Table 2. Energy gap of some solids
Material	E_g (eV)
MnBi	0
Bi4O5I2	2.18
SrBi2O6	1.93
CuBiSeCl2	1.33
La0.92Bi1.08S3	0.98
Cs3Bi0.8Sb1.2Br9	2.45
LaBiSSeO	0.5
Bi12O15Cl6	2.54
Bi2Mo3O12	2.88
Li3Bi	0.7